| formula | value [A], lab-measured |
|---|---|
| TiO2 (Pbca, 298 K): Mean nearest-neighbour Ti-Ti distance of TiO2 in the rutile structure at 25 C (the distance itself, not a difference), shorter than the 3.024 A of brookite (Pbca) | 2.959 |
| TiO2 (I41/amd): Lattice constant b of TiO2 in the brookite structure (Pbca); anatase has a = 3.785 A and c = 9.514 A | 5.447 |
| C (P63/mmc, film, 1 layer): Al–C distance projected onto the sheet plane (not the full bond length, as the Al sits out of plane) for a single Al atom replacing one C atom, three-coordinated, in free-standing monolayer graphene; uncertainty ±0.05 Å | 1.65 |
| La2O3 (Ia-3, powder): Lattice constant c of La2O3 in the hexagonal A-type phase (P-3m1, one formula unit per cell), the stable alternative to the cubic Ia-3 phase, at room temperature | 6.12 |
| P (R-3m, 298 K): P-P bond length within a layer of A7 phosphorus under 6.05 GPa of hydrostatic pressure at 298 K (it shortens to 2.268 A at 9.72 GPa) | 2.292 |
| La2NiO4 (Cmce, film, 12 nm, 300 K): Lattice constant along the long stacking axis, normal to the NiO2 planes, under nominal -0.2% compressive biaxial strain in those planes (on NdGaO3, pseudo-tetragonal a = 3.859 Å against the source's bulk 3.868 Å) | 12.71 |
| MoP (P-6m2, powder, 295 K): Lattice constant a (absolute value) under 20.1 GPa of hydrostatic pressure at room temperature; it shrinks from 3.2203 A at 0.8 GPa in the same run | 3.1237 |
| ZrCoH3 (Cmcm, powder): Zr-D distance for deuterium on the minority 8e interstitial site with 30% of Co replaced by Ni (ZrCo0.7Ni0.3D3); longer than the 1.937 A without Ni | 2.022 |
| CdO (Fm-3m, powder, 295 K): Nearest-neighbour Cd-O distance in CdO with 20% of the Cd replaced by Ca, at room temperature (2.347 A in pure CdO) | 2.355 |
| In2O3 (Ia-3, powder): Mean first-shell Sn-O bond length around Sn substituting for In, averaged over both cation sites, at 2.9 cation % Sn in In2O3 reduced in CO/CO2 (In-O in the same sample is 2.187 A) | 2.08 |
| RbI (Fm-3m): Nearest-neighbour Rb-I distance in rock-salt RbI compressed to its transition pressure of 3.97 kbar (half the cubic lattice constant) | 3.628 |
| CN (Pnnm): Lattice constant b (middle axis, absolute value) of Pnnm CN under a pressure of 72 GPa | 3.7841 |
| Mn3PdN (Pm-3m, powder, 295 K): Cubic lattice constant in the antiferromagnetic state at 295 K, just below the Néel temperature of 316 K | 3.993 |
| B13C2 (R-3m, 293 K): Length of the bond from a chain-end C to an equatorial B of an icosahedron under quasi-hydrostatic compression of 20 GPa, shortened from 1.6037 Å at ambient pressure | 1.5653 |
| Sb2Te (P-3m1, powder): Stacking-axis length c of Sb2Te-type Sb70Te30 with 2.5 at.% Sn, down from 17.618 A without Sn (the doped cell is slightly sheared and was refined in C2/m) | 17.581 |
| AlHO2 (Pmn21, 295 K): Lattice constant along the twofold screw axis (a in P21nm, c in standard Pmn21) at 3.16 GPa, down from 4.7202 A at ambient pressure | 4.6825 |